For Na2KSb, the energy gap is approximately 1.0 eV. It takes about 1.8 eV to lift an electron across the energy gap of K7NbAs4. For KAg2PS4, the energy gap is 2.92 eV. K10Zn4Ge4S17 has an energy gap of 3.34 eV. K2Ag2GeSe4 and K3Cu3Th2S7 have energy gaps of 2.0 and 2.49 eV, respectively.